Table 3. Bandgap of some solids
Material	E_g (eV)
ZnRh₂O₄	2.2
NpRh₂Sn	0
Ca₃B₆Rh₈	0
Rh₃La₇	0
Rh₂S₃	0.8
GdRh₂Si₂	0